Laboratory data

[measured] Fe2TiO4 (Cmcm, powder, CaTi2O4-type post-spinel to ordered Pmma post-spinel, 300 K): Cmcm to Pmma, Fe/Ti disorder-order on 6-fold sites: value = 55 GPa